Table 6. Band gap of some solids
Material	$E_g$ (eV)
thulium(II) telluride	0.3
cuprous telluride	1.04
Ba₅In₄Te₄S₇	2.13
RuSbTe	0.5